Some typical values of the band-gap energy are 5.8 eV for barium monoaluminate and 4.39 eV for CuAlBr2Cl2.